Eg(In2Se3 (R3m)) = 1.35 eV.

Eg(AgGaSiSe4) = 2.63 eV.

For In0.4Ga1.6HgSe4, Eg = 1.99 eV.

Se (hexagonal) has a bandgap of around 1.8 eV.

ThSeO is a semiconductor. Its bandgap is around 1.65 eV.

How wide is the bandgap in GaSe? It's 2.05 eV.

Another example is Cu1.97Zn0.98Ge0.09Si0.93Se4, with a bandgap of about 2.04 eV.

Take the bandgap of HfS1.6Se0.4 to be 1.73 eV.

TlDyP2Se6 is a semiconductor with a bandgap of 2.03 eV.

KZrCuSe3 has a bandgap of 0.9 eV.